Consider Cd0.2995Hg0.7005Te, which has a gap of 0.23 eV. Eg(KHgSb) = 0.2 eV. HfS1.6Se0.4 is characterized by a gap of around 1.73 eV. Eg(Nd2Hf2O7) = 5.0 eV.